| Material | E_g (eV) |
|---|---|
| SrLa4Ti4O15 | 3.82 |
| LaS0.254Se0.746F | 2.28 |
| LaPdBi | 0.05 |
| LaVO4 | 3.5 |
| LaLuO3 | 5.6 |
| La5Ti2CuS5O7 | 1.9 |
| La3Ir4Sn13 | 0 |
| LaFePO | 0 |
| La2Mo3O12 | 3.6 |
| KLaTiO4 | 4.09 |